CsSmGeSe4 has a 2.2 eV forbidden gap. Another example is CsCuS6, with a forbidden gap of 2.2 eV. The valence and conduction bands of CsDyZnS3 are separated by approximately 3.84 eV. Cs3AuP2Se8 has a forbidden gap of about 2.24 eV.